Table 8. Band-gap energy of some solids
Material	$E_g$ (eV)
HfSe₃	1.02
HfS1.66Se0.34	1.73
Hf₂Se₃S	1.35
Ta0.5Hf0.5N0.5O1.5	2.27